LiMgVO4
Band gap: 3.43 eV

zinc metavanadate (ZnV2O6)
Band gap: 2.09 eV

Ca5Mg4(VO4)6
Band gap: 2.59 eV

ScV0.2P0.8O4
Band gap: 4.18 eV